Tl4PbTe3
Gap: 0.19 eV

V2PbO6
Gap: 2.6 eV

TlPbI3
Gap: 2.3 eV

RbPb2Br5
Gap: 3.51 eV